ThO2 (Fm-3m, powder): Relative cell volume V/V0 of the fluorite phase under 10.56 GPa at room temperature (below 1: smaller than at ambient pressure) | measured | value 0.9541 ratio to ambient volume